| Compound | E_g (eV) |
|---|---|
| manganese gallium sulfide | 3.47 |
| GaS0.37Se0.63 | 2.24 |
| UCoGa | 0 |
| ZnGeGaN3 | 3.03 |
| Ga2Se3 (sphalerite) | 1.98 |
| silver gallium telluride (AgGaTe2) | 1.32 |